Measured properties

- MnAs (Pnma): Latent heat released on cooling (307-303 K, zero field) as paramagnetic MnP-type Pnma MnAs turns into ferromagnetic NiAs-type P63/mmc MnAs; positive means the Pnma phase is higher in enthalpy: value (measured) 9.58 J/g
- Ti (Im-3m): Apparent enthalpy of the hcp (alpha) to bcc (beta) transformation of pure Ti near 1165 K: H(bcc) minus H(hcp), positive when bcc lies higher; upper end of the measured range of 89 to 93 J/g: value (measured) 93 J/g